Gap
- BaPd(SeO3)2: 2.15 eV
- TlSe: 0.74 eV
- CuAlSe2: 2.67 eV
- Li2MgSnSe4: 2.62 eV
- RbHfCuSe3: 1.2 eV
- AuSe: 0.6 eV
- Ga0.6In1.4Se3: 2.09 eV
- RbPbPSe4: 2.07 eV
- Cs2ZnSn3Se8: 2.12 eV
- Cu2.07Zn1.06Ge0.86Si0.10Se4: 1.36 eV